| Material | Band gap (eV) |
|---|---|
| Mn4Si7 | 0.6 |
| UIr2Si2 | 0 |
| SiH0.8O0.1Cl0.1 | 2.53 |
| ZnCe6Si2S14 | 1.8 |
| LaSi5 | 0 |
| TiSiRu2 | 0.24 |
| silicon | 1.12 |
| trichromium silicide | 0 |
| strontium magnesium disilicate | 7.0 |
| manganese silicon nitride | 3.5 |